The energy gap in Ba2AsSbSe5 amounts to around 1.43 eV.

E_g(RbSnAsS5) = 2.07 eV.